Reported measurements

compound	unit cell (experimental)
K2RuNCl5O (Pnma, 100 K)	a = 13.126 Å, b = 10.328 Å, c = 6.838 Å, 23.17 Å³ per atom
Zn2NBr (Pna21)	a = 6.215 Å
Ca0.8Sr0.2TiO3 (Pnma, 295 K)	c = 5.428 Å
Cu1.2Sn (P63/mmc)	a = 4.19 Å, c = 5.086 Å